Na₂ZnSe₂ ($E_g$ = 2.9 eV) is a semiconductor. For Na₂Ta₄O₁₁, the bandgap is about 4.3 eV. NaZrCuS₃ is characterized by a bandgap of 1.4 eV. With a bandgap of 3.25 eV, sodium tetrathiostannate is a wide-gap material. The bandgap of sodium indate is 3.9 eV. Na₂ZnSnS₄ has a 3.1 eV bandgap.